Li is a metal, with no band gap. For LiZnAs, the band gap is 1.51 eV. E_g(LiNiPO4) = 5.1 eV. LiGa0.55In0.45Te2 possesses a band gap of 1.84 eV. Li2BaSnS4 possesses a band gap of 3.07 eV. The band gap of LiPd2Ge is 0 eV, as it is metallic. The band gap is 3.97 eV in LiNb0.55Ta0.45O3, against 3.15 eV in Li2CdGeS4. The band gap of LiMgBi (0.4 eV) is narrower than that of AgLa3GeS7 (2.5 eV).